The band gap of FeSi4P4 (1.18 eV) is narrower than that of KBiP2S6 (2.3 eV). For thorium(IV) phosphide, Eg = 0.43 eV. For cadmium tetraphosphide (CdP4), the band gap is around 1.0 eV. The band gap of Mn3P is 0 eV, as it is metallic. Take the band gap of cadmium tin diphosphide to be around 1.17 eV.